Values from experiment

Zr8CoNi3 (I4/mcm, 303 to 573 K) | experimental | linear thermal expansion coefficient 14.3 10⁻⁶/K
B (R-3m, powder, in the basal plane, 298 to 1280 K) | experimental | linear thermal expansion coefficient 6.4 10⁻⁶/K
Cr2GeC (P63/mmc, powder, in the basal plane, 298 to 1073 K) | experimental | linear thermal expansion coefficient 12.9 10⁻⁶/K
LiInS2 (Pna21, orthorhombic wurtzite-type (beta-NaFeO2 type), along c, 293 K) | experimental | linear thermal expansion coefficient 6.8 10⁻⁶/K
Ti0.88Nb0.12 (Cmcm, orthorhombic alpha'' martensite, along b, 323 to 783 K) | experimental | linear thermal expansion coefficient -20.9 10⁻⁶/K
TiC0.6N0.4 (Fm-3m, 275 to 630 K) | experimental | linear thermal expansion coefficient 7.5 10⁻⁶/K
Al2SiO5 (P-1, powder, along b, 295 to 1473 K) | experimental | linear thermal expansion coefficient 7.4 10⁻⁶/K
Ga2O3 (C2/m, powder, along a, 295 K) | experimental | linear thermal expansion coefficient 2.84 10⁻⁶/K
TiB2 (P6/mmm, powder, in the basal plane, 300 K) | experimental | linear thermal expansion coefficient 5.9 10⁻⁶/K
Ca3TaGa3Si2O14 (P321, along c, 295 to 1473 K) | experimental | linear thermal expansion coefficient 8.17 10⁻⁶/K
BaTiS3 (P63cm, along c, 255 to 325 K) | experimental | linear thermal expansion coefficient 13.2 10⁻⁶/K
DyVO4 (I41/amd, powder, in the basal plane, 303 to 1173 K) | experimental | linear thermal expansion coefficient 3.58 10⁻⁶/K
Bi2O3 (P21/c, powder, 295 to 1003 K) | experimental | linear thermal expansion coefficient 11 10⁻⁶/K
NiH2SO5 (C2/c, along c, 293 K) | experimental | linear thermal expansion coefficient 30.4 10⁻⁶/K
Sn (I41/amd, 293 K) | experimental | linear thermal expansion coefficient 20.5 10⁻⁶/K
Y2Si2O7 (C2/m, powder, 298.15 to 1773.15 K) | experimental | linear thermal expansion coefficient 4.73 10⁻⁶/K
CdF2 (Fm-3m, 295 K) | experimental | linear thermal expansion coefficient 21.3 10⁻⁶/K
MoB2 (P6/mmm, powder, in the basal plane, 300 K) | experimental | linear thermal expansion coefficient 6.4 10⁻⁶/K
LiMn2O4 (Fd-3m, powder, 298 to 973 K) | experimental | linear thermal expansion coefficient 12 10⁻⁶/K
Ti2AlC0.5N0.5 (P63/mmc, along c, 298 to 1073 K) | experimental | linear thermal expansion coefficient 8.8 10⁻⁶/K
AgIn5S8 (Fd-3m, 290 K) | experimental | linear thermal expansion coefficient 11.05 10⁻⁶/K
Na2SO4 (Fddd, powder, along c, 303 K) | experimental | linear thermal expansion coefficient 18 10⁻⁶/K
Ti4AlN3 (P63/mmc, along c, 298 to 1370 K) | experimental | linear thermal expansion coefficient 8.8 10⁻⁶/K
YbVO4 (I41/amd, powder, 303 to 1173 K) | experimental | linear thermal expansion coefficient 6.29 10⁻⁶/K